Some typical values of the band gap are 0.33 eV for PbTe0.5Se0.35S0.15, 1.96 eV for Ga0.997B0.003Se, 2.7 eV for zinc selenide and 0 eV for Tl2Mo6Se6.